The band-gap energy is 0 eV for EuFe2As2, 3.2 eV for FeC2(SN)2, 0 eV for PtFe and 0 eV for Fe3C.